For Ca3Ti2O7, the gap is 3.94 eV.

Fe2B2O5 is a wide-gap material. Its gap is 3.6 eV.

What is the gap of CoTeO4? It is about 2.42 eV.

The gap of PrO2 is 2.0 eV.

Ba2Cd(BO2)6 and NaBrO3 have gaps of 4.59 and 4.85 eV, respectively.